| Crystal | Eg (eV) |
|---|---|
| TeO3 | 3.25 |
| Cd0.9766Zn0.0234Te | 1.51 |